RbSn2Br5 is known to have a band gap of 3.08 eV. SnZrSe3's band gap is 1.07 eV. BaSn3 is metallic, so its band gap is 0 eV. ScV6Sn6 has no band gap: it is a metal.